Some typical values of the band-gap energy are 2.1 eV for YTaN₂O and 4.0 eV for AgCNO.